Going from Li₂SnS₃ to LBO (LiB₃O₅), the bandgap rises from 2.38 eV to 7.78 eV.

K0.8Ti1.73Li0.27O4 (Eg = 3.79 eV) is a wide-gap material.

What is the bandgap of Li₃CaMnN₃? It is 1.19 eV.

Consider Li₂SrSiS₄, which has a bandgap of about 3.94 eV.

How wide is the bandgap in Li₂ZnSnS₄? It's 2.87 eV.

How wide is the bandgap in LiEuAsS₃? It's about 2.0 eV.

BiLi is a metal, with no bandgap.

The bandgap in lithium indium telluride amounts to 1.5 eV.

Lithium magnesium germanate (Li₂MgGeO₄) possesses a bandgap of about 5.47 eV.